Measured properties

| compound | unit cell, measured |
|---|---|
| Ca0.979Zn0.917Mg0.067Fe0.034Mn0.003C2O6 (R-3) | a = 4.818 Å, c = 16.029 Å |
| C6H4B2Cl6N2Se (C2/c) | a = 14.914 Å, b = 11.574 Å, c = 9.89 Å |
| Sm2O3 (I213) | a = 10.85 Å, 15.97 Å³ per atom |
| NaGaS2 (C2/c, powder) | a = 10.214 Å, b = 10.233 Å, c = 13.537 Å |
| TiTc (Pm-3m) | a = 3.11 Å, 15.04 Å³ per atom |
| Cs2Mg2W3O12 (P213, 296 K) | a = 10.878 Å, 16.94 Å³ per atom |
| C12H16Cl4N2O6Pt (P-1, 173 K) | a = 6.955 Å, b = 8.519 Å, c = 8.979 Å |
| FeVO4 (Cmcm) | a = 5.628 Å, b = 8.272 Å, c = 6.112 Å |